HgMg is metallic, so its gap is 0 eV. For Hg3Te2I2, the gap is approximately 1.93 eV. Take the gap of Cd0.2995Hg0.7005Te to be around 0.23 eV. Cd0.2945Hg0.7055Te is a narrow-gap material with a gap of approximately 0.22 eV.